What is the band gap of SnMo6S8? It has none, as it is a metal.

CuSnCrS4 has a band gap of about 0.9 eV.

With a band gap of 0.7 eV, zinc tin diarsenide (ZnSnAs2) is a semiconductor.

With a band gap of 3.26 eV, Li2CdSnS4 is a wide-gap material.

Cu2Sn0.5Si0.5S3 is characterized by a band gap of 1.4 eV.

For Cs2SnCl5.6Br0.4, Eg = 3.87 eV.